Some typical values of the bandgap are 0 eV for Mn2B and 8.23 eV for CsBe2BO3F2.